YIn3 has no bandgap: it is a metal. Cs2NaY0.997Ce0.003Br6's bandgap is 6.16 eV. What is the bandgap of YNi5? It has none, as it is a metal. The bandgap of Re3Si5Y2 is 0 eV, as it is metallic. CuYO2's bandgap is 3.5 eV. Y3Pd is a metal ($E_g$ = 0 eV).